Sr2Ni0.4Zn0.6TeO6
Band gap: 3.86 eV

ZnAs2
Band gap: 0.92 eV

ZnTe
Band gap: 2.26 eV

Ba2La2Zn(WO6)2
Band gap: 3.75 eV

Sr2ZnGe2OS6
Band gap: 3.3 eV

Zn
Band gap: 0 eV